{"formula": "H14C5I2N2Cl4 (P21, 293 K)", "source": "lab-measured", "unit cell": "13.2 Å³ per atom"}
{"formula": "Zr2Cr4Si5 (Ibam)", "source": "lab-measured", "unit cell": "a = 7.64 Å, b = 16.12 Å, c = 5 Å, 14.0 Å³ per atom"}